Ba₃Lu₄O₉ has a band gap of 5.64 eV.

Lu0.5Ho0.5VO4 is a wide-gap material whose band gap is approximately 3.68 eV.

For LaTa₃O₉, the band gap is 3.87 eV.

The conduction band of BiRhO₃ lies about 1.3 eV above its valence band.

La₄Se₃O₄'s band gap is 1.89 eV.

The band gap in GaInO₃ amounts to around 3.3 eV.